[experimental] Nd3Mg0.5SiS7 (P63): unit cell = a = 10.122 Å, c = 5.669 Å
[experimental] Fe5SiB2 (I4/mcm, powder, tetragonal Cr5B3 type, 300 K): unit cell = a = 5.551 Å, c = 10.336 Å
[experimental] U3Sb4Pd3 (I-43d): unit cell = a = 9.684 Å
[experimental] C5H4BF2N2 (C2/m, 293 K): unit cell = 10.12 Å³ per atom
[experimental] LaPt2 (Fd-3m): unit cell = a = 7.781 Å, 19.63 Å³ per atom
[experimental] Pb0.955Cd0.045Te (Fm-3m, rock salt): unit cell = a = 6.443 Å
[experimental] Rb2CO3 (Pnma): unit cell = a = 7.684 Å, b = 5.891 Å, c = 10.144 Å, 19.13 Å³ per atom
[experimental] MnBi2Se4 (R-3m, film, 20 layers): unit cell = a = 4 Å